KBiP₂S₆ has a 2.3 eV band gap.

With a band gap of 2.89 eV, Na0.3K0.7Ag2PS4 is a semiconductor.

$E_g$(Na0.2K0.8AsSe2) = 2.07 eV.

$E_g$(KBa₂Ta₃O₁₀) = 3.5 eV.

The band gap in KPb₂Br₅ amounts to 4.12 eV.

The band gap in K₂EuGeSe₅ amounts to 1.84 eV.